The band gap is 1.9 eV in Ga1.04In0.96P2, against 1.5 eV in Zn₃P₂. For B₆P, the band gap is 3.3 eV. BaRh₂P₂ is a metal (Eg = 0 eV). What is the band gap of YbNi₄P₂? It has none, as it is a metal. The band gap in GaP amounts to about 2.26 eV. How wide is the band gap in ScPO₄? It's around 7.2 eV. LaPO₄ is an insulator whose band gap is 8.7 eV. CdP₄ is known to have a band gap of approximately 1.0 eV. NbPRh has no band gap: it is a metal.